The forbidden gap is 0.25 eV for Pr₂Ru₂O₇, 0 eV for HfRuP, 0.8 eV for RuAs₂, 0.3 eV for RuSb₂, 0 eV for CeRuSi, 0 eV for CeRu₂Ge₂, 0 eV for YRu₄P₁₂, 0 eV for Zr₂Ru₃Si₄, 0 eV for Cr₃Ru and 0 eV for Pb2Ru2O6.5.